{"formula": "TePb (Fm-3m, 295 K): Ni-Te nearest-neighbour distance around dilute Ni (1e19 per cm3) in PbTe at 295 K, with about 5.3 Te neighbours; far shorter than the host's first-shell distance of 3.23 A. The local structure is NiTe2-like, with some Ni-Ni neighbours, and not that of Ni on an ideal Pb site", "source": "measured", "value [A]": 2.587}
{"formula": "BN (F-43m, 295 K): Lattice constant of cubic BN at 295 K under a quasi-hydrostatic pressure of 19.9 GPa, down from 3.6152 Å at zero pressure", "source": "measured", "value [A]": 3.5607}
{"formula": "SnP (I4mm): Lattice constant c (stacking direction) of the layered trigonal (P-3m1) polymorph of SnP, with two formula units per hexagonal cell", "source": "measured", "value [A]": 6.04}
{"formula": "GaCuSe2 (I-42d): Lattice constant c of bulk Cu1-xAgxGaSe2, which stays approximately constant at this value as Ag replaces Cu from x = 0 to 0.38", "source": "measured", "value [A]": 11.03}
{"formula": "TiZnO3 (R-3, powder): Shorter of the two (Zn,Mg)-O bond lengths, averaged over Zn and Mg on the shared site, in ilmenite ZnTiO3 with 30% of the Zn replaced by Mg (absolute length; 2.053 A at 20% Mg)", "source": "measured", "value [A]": 2.035}
{"formula": "LaNbO4 (C2/c, polycrystal, I2/c setting, 295 K): Lattice constant a of monoclinic LaNb0.8As0.2O4 (20% of Nb replaced by As) at room temperature, in the body-centred I2/c setting, not the standard C2/c one", "source": "measured", "value [A]": 5.4374}
{"formula": "GaAs (F-43m, film): Average Ga-Bi nearest-neighbour bond length around isolated Bi atoms on As sites in dilute GaAs1-xBix", "source": "measured", "value [A]": 2.627}
{"formula": "GaAs (F-43m): Ga-As nearest-neighbour bond length (+/- 0.02 A) in GaAs1-xSbx, one value reported for compositions on both sides of the miscibility gap (Sb fraction x up to 0.10 and from 0.89 up); it stays distinct from the longer Ga-Sb bond", "source": "measured", "value [A]": 2.46}